For LiCu3TiTe4, the gap is approximately 1.34 eV.

Another example is K2Ti6O13, with a gap of about 3.5 eV.

The gap of LiCu3TiSe4 is approximately 1.86 eV.

What is the gap of RuTi? It has none, as it is a metal.